The accepted value for the band gap of Mg3(VO4)2 is 3.85 eV.

C22H22N2O2S2 is a semiconductor whose band gap is approximately 2.73 eV.

V2O3 is a semiconductor. Its band gap is 0.6 eV.

ZnO is known to have a band gap of around 3.35 eV.

Eg(SrGeOS2) = 3.9 eV.

For Ca2Sb2O7, Eg = 4.02 eV.

Bi4Ti3O12 possesses a band gap of around 3.1 eV.

Gd3Ga5O12's band gap is about 5.7 eV.

It takes 3.29 eV to lift an electron across the band gap of TmCrO3.

Consider Zn0.76Ga0.24N0.24O0.76, which has a band gap of 2.83 eV.